Table 4. Bandgap of some solids
Material	E_g (eV)
BiBr0.5I0.5	0.1
BaBiClO2	3.71